When Sc5Co2In4 (Pbam, 296 K) is measured, the unit cell is a = 7.594 Å, b = 17.34 Å, c = 3.313 Å. Researchers measured ScSi7Rh3 (R-3c) and found that its unit cell is a = 7.506 Å, c = 19.691 Å, 14.56 Å³ per atom. Researchers measured LuAu3Al7 (R-3c, 295 K) and found that its unit cell is a = 7.991 Å. Researchers measured PrAgAs2 (Pnma, powder) and found that its unit cell is b = 4.017 Å. Researchers measured K1.7Fe4O7H0.3 (P-31m, 298 K) and found that its unit cell is a = 5.184 Å, c = 6.93 Å. Researchers measured PrHSe (P63/mmc) and found that its unit cell is c = 7.918 Å. When SmFe5.7Ga6.3 (Immm) is measured, the unit cell is a = 8.654 Å, c = 5.088 Å. When SrGdCuTe3 (Pnma, 293 K) is measured, the unit cell is a = 11.389 Å, b = 4.353 Å, c = 14.452 Å. Researchers measured EuNd2S4 (I-43d) and found that its unit cell is a = 8.599 Å. Researchers measured RbCeS2 (R-3m, powder, alpha-NaFeO2 type delafossite, 300 K) and found that its unit cell is a = 4.252 Å, c = 22.914 Å. Researchers measured C6H8O6N (P-1, 293 K) and found that its unit cell is 9.24 Å³ per atom. Researchers measured Na3HoCl6 (P21/c, 293 K) and found that its unit cell is a = 6.868 Å. Researchers measured C6H7Cl4NSb (P-1) and found that its unit cell is 14.87 Å³ per atom. Researchers measured H10C4O11 (Pnma, 297 K) and found that its unit cell is a = 11.231 Å, b = 12.33 Å, c = 6.908 Å, 9.57 Å³ per atom. When N2H5ClO4 (C2/c) is measured, the unit cell is 9.52 Å³ per atom. Researchers measured Gd(IO3)3 (P21/c, 297 K) and found that its unit cell is b = 8.523 Å. Researchers measured WO2.58F0.42 (Pm-3m) and found that its unit cell is a = 3.814 Å. When EuZnGeS4 (Fddd, 296 K) is measured, the unit cell is a = 12.234 Å, b = 20.398 Å, c = 20.682 Å, 23.04 Å³ per atom. Researchers measured H3CO3 (P21/c, 100 K) and found that its unit cell is 8.73 Å³ per atom. Researchers measured CoPH4NO4 (P63, 291 K) and found that its unit cell is a = 10.721 Å, c = 8.724 Å, 9.87 Å³ per atom. Researchers measured C21H19N (P-1, 293 K) and found that its unit cell is 9.41 Å³ per atom. When C2H3 (P-1, 5 K) is measured, the unit cell is 7.91 Å³ per atom. When H12PtC5N2Cl2O (C2/c, 173 K) is measured, the unit cell is 10.62 Å³ per atom. Researchers measured Ni2Si (Pnma) and found that its unit cell is a = 4.992 Å, b = 3.741 Å, c = 7.061 Å.